Gap
- GaCuO2 (Pna21): 1.47 eV
- Ga0.6In0.4Sb: 0.4 eV
- Li0.5Zn0.5Ge1.5Ga0.5N3: 3.27 eV
- Ga2Se0.3Te2.7: 1.15 eV
- In0.7Ga0.3As: 0.58 eV
- Gd3Sc2Ga3O12: 6.4 eV
- In0.14Ga0.86Sb: 0.55 eV
- gallium orthophosphate: 7.1 eV
- Li0.5Ag0.5GaSe2: 2.2 eV
- CsGaS3: 2.78 eV